Band gap
- Hg3K: 0 eV
- potassium graphitide: 0 eV
- KSb: 0.9 eV
- krypton (Kr): 11.61 eV
- LiLaMgWO6: 3.7 eV
- La3GaS5O: 2.3 eV
- LaErS3: 1.6 eV
- lanthanum trifluoride (LaF3): 9.7 eV
- La2MoO6: 3.65 eV
- lanthanum(III) molybdate (La2Mo3O12): 3.6 eV